Band gap
- CuGaSe0.75Te1.25: 1.44 eV
- LiAsSe₂: 1.06 eV
- Cu₃SbSe₄: 0.31 eV
- Bi1.5Sb0.5Te1.7Se1.3: 0.24 eV
- Ba₂BiInSe₅: 1.4 eV
- Sb2Se1.5Te1.5: 0.09 eV
- KAgPSe₃: 2.39 eV
- magnesium selenide (MgSe): 4.05 eV
- Hg₃AsSe₄I: 2.13 eV
- K0.8Fe1.6Se2: 0.5 eV